FeCo2Ge (Fm-3m, film, 57 nm): Tetragonal distortion c/a (out-of-plane over in-plane lattice parameter, 1 when unstrained) of a Co2FeGe film under biaxial tension in the (001) plane (not the (110) plane) of about +0.4% (tensile positive; in-plane 5.759 A against the bulk cubic 5.738 A) | lab-measured | value 0.989 1
FeNi3 (Pm-3m): L1_2 long-range order parameter (1 = fully ordered, 0 = disordered) of Ni3Fe with 3.0 at.% Cr (Ni73.4Fe23.6Cr3.0) after 600 h of annealing; unchanged from the 0.75 of Cr-free Ni75.5Fe24.5 given the same anneal | lab-measured | value 0.75 1
ZnO (P63mc, powder, 298 K): Local c/a ratio of the MgO4 tetrahedron (twice its height along c divided by a), in ZnO with 12.5% of Zn replaced by Mg; below the 1.602 of pure ZnO, so the tetrahedron is flattened along c | lab-measured | value 1.509 1
PrO2 (Fm-3m, powder, fluorite): dB/dP | lab-measured | value 4.8 1
TaN (P-62m): Pressure derivative of the bulk modulus at zero pressure, K0' = dK/dP, from a third-order Birch-Murnaghan fit of volume against pressure (with K0 = 288 GPa); positive means it stiffens on compression | lab-measured | value 4.7 1
MgF2 (P42/mnm, 300 K): Isothermal mode Grüneisen parameter, -dln(ν)/dln(V), of the Eg Raman mode (292.9 cm-1) of rutile-type MgF2 at 1 bar and 300 K, from its measured pressure shift and the measured bulk modulus; positive means the mode stiffens on compression | lab-measured | value 1.42 1
GaN (P63mc): logarithmic volume derivative of the electronic dielectric constant (the squared long-wavelength refractive index), d ln ε∞ / d ln V, averaged over the ordinary and extraordinary rays, at room temperature, under hydrostatic pressure up to 8 GPa (positive: it falls on compression) | lab-measured | value 1.22 1
FeRh (Pm-3m, film): Tetragonal ratio c/a of antiferromagnetic FeRh at room temperature under biaxial tension in the (001) plane to a = 3.005 A (out-of-plane c = 2.959 A) | lab-measured | value 0.985 1
AlH3 (R-3c, powder, 295 K): Pressure derivative of the bulk modulus, K0' = dK/dP (positive: stiffens under compression), of alpha-AlH3, from a third-order Birch-Murnaghan fit to the cell volume on room-temperature compression to about 50 GPa | lab-measured | value 3.6 1
ZnO (P63mc, powder, 295 K): Axial ratio c/a to which wurtzite ZnO falls, from 1.601, under hydrostatic compression at room temperature (wurtzite phase followed from 0 to 11.7 GPa, into the transition to rocksalt) | lab-measured | value 1.593 1
RuBr3 (Pmmn, powder, beta, chain structure with Ru-Ru dimers, 300 K): B0' from Murnaghan fit of V(P) | lab-measured | value 6.5 1
Tl (P63/mmc, powder, 295 K): Axial ratio c/a of hcp Tl at 3.4 GPa and room temperature; it rises under pressure from 1.596(3) at ambient pressure, c being less compressible than a | lab-measured | value 1.61 1
C (Fd-3m): Mode Grüneisen parameter, -dln(frequency)/dln(volume), of the zone-centre optical phonon, averaged over 0 to 140 GPa of hydrostatic pressure with the volume measured directly; positive means the frequency rises under compression | lab-measured | value 0.97 1
Li2O (Fm-3m, powder, 295 K): Pressure derivative of the bulk modulus, dB/dP at zero pressure, of antifluorite Li2O (positive means stiffening on compression), from a third-order Birch-Murnaghan fit, with B0 = 90 GPa, to room-temperature volumes measured from about 8 to 50 GPa | lab-measured | value 3.51 1
Ti0.676Zr0.324 (P63/mmc, hcp alpha phase, 297 K): B0' at zero pressure, third-order Birch-Murnaghan | lab-measured | value 6.58 1
CuBr (F-43m, 10 K): Mode Grüneisen parameter -dln(omega)/dlnV of the bare zone-centre TO phonon of zincblende CuBr, from hydrostatic pressure (volume strain, not biaxial) at 10 K with a bulk modulus of 36.6 GPa; positive means the mode softens as the volume expands | lab-measured | value 2.14 1